{"formula": "Ti0.836Nb0.228Al0.936 (P4/mmm)", "source": "measured", "unit cell": "c = 4.074 Å"}
{"formula": "LiBH3C2NF4 (P21/c, 110 K)", "source": "measured", "unit cell": "11.87 Å³ per atom"}
{"formula": "Ba2YReO6 (Fm-3m)", "source": "measured", "unit cell": "a = 8.372 Å"}
{"formula": "Pb(Mo3S4)2 (R-3, polycrystal)", "source": "measured", "unit cell": "a = 9.196 Å, c = 11.496 Å"}
{"formula": "KGaI4 (P21/c)", "source": "measured", "unit cell": "43.47 Å³ per atom"}
{"formula": "MnNiSb (F-43m)", "source": "measured", "unit cell": "a = 5.905 Å, 17.16 Å³ per atom"}
{"formula": "ThSi2Ni2 (I4/mmm)", "source": "measured", "unit cell": "a = 4.076 Å, c = 9.551 Å, 15.87 Å³ per atom"}
{"formula": "Cu2As2O7 (C2/c, 293 K)", "source": "measured", "unit cell": "12.40 Å³ per atom"}
{"formula": "RbGd2CuSe4 (Cmcm, 153 K)", "source": "measured", "unit cell": "a = 4.157 Å, b = 14.227 Å, c = 14.409 Å"}
{"formula": "Ti0.91Ta0.09O2 (I41/amd, film, 293 K)", "source": "measured", "unit cell": "a = 3.793 Å, c = 9.542 Å"}
{"formula": "FeH12C2N2Cl4 (P42/ncm, 200 K)", "source": "measured", "unit cell": "a = 7.198 Å, c = 19.144 Å, 11.81 Å³ per atom"}
{"formula": "Gd4Co2In0.97Ge4 (C2/m, 173 K)", "source": "measured", "unit cell": "a = 15.548 Å, b = 4.248 Å, c = 7.058 Å"}
{"formula": "V3O5 (P2/c)", "source": "measured", "unit cell": "a = 9.854 Å, b = 5.04 Å, c = 6.99 Å"}
{"formula": "Ce0.9908Pr0.0092O2 (Fm-3m, nanostructure)", "source": "measured", "unit cell": "a = 5.425 Å"}
{"formula": "Cu2H4C3SN4 (P21, 293 K)", "source": "measured", "unit cell": "11.89 Å³ per atom"}
{"formula": "CuB2S4O16 (P-1)", "source": "measured", "unit cell": "12.33 Å³ per atom"}
{"formula": "LuAlB4 (Cmmm, 298 K)", "source": "measured", "unit cell": "a = 7.289 Å, b = 9.286 Å, c = 3.504 Å, 9.88 Å³ per atom"}
{"formula": "MnTe (P63/mmc, 300 K)", "source": "measured", "unit cell": "a = 4.193 Å, c = 6.752 Å, 25.70 Å³ per atom"}
{"formula": "Cs2NaGdF6 (Fm-3m, 293 K)", "source": "measured", "unit cell": "a = 9.125 Å"}
{"formula": "V2Cu2O7 (C2/c)", "source": "measured", "unit cell": "a = 7.682 Å, b = 8.045 Å, c = 10.113 Å"}
{"formula": "TbCd (Pm-3m)", "source": "measured", "unit cell": "a = 3.734 Å, 26.03 Å³ per atom"}
{"formula": "Ca2MnAlO5 (Ima2, powder, 2 K)", "source": "measured", "unit cell": "a = 14.953 Å, b = 5.463 Å, c = 5.231 Å"}
{"formula": "BeB2H8 (I41cd)", "source": "measured", "unit cell": "a = 13.62 Å, c = 9.1 Å, 9.59 Å³ per atom"}
{"formula": "SnO2 (P42/mnm, powder)", "source": "measured", "unit cell": "a = 4.74 Å, c = 3.187 Å"}